Table 4. Bandgap of some solids
Material	Eg (eV)
SbNbO4	3.1
cadmium monoantimonide	0.45
TaFeSb	0.53
Mg3Sb1.5Bi0.5	0.28
aluminium antimonide	1.6
chromium diantimonide (CrSb2)	0.16